How wide is the gap in ThNF? It's 3.0 eV. Take the gap of AlN to be 6.2 eV. MnZn(GeN2)2 is a semiconductor whose gap is approximately 2.6 eV. LiGe2N3 is a wide-gap material with a gap of approximately 4.16 eV.